The band gap is 2.88 eV for Y3GaS6, 0 eV for Y2C2Cl2, 0 eV for Y and 0.72 eV for Cu3YTe3.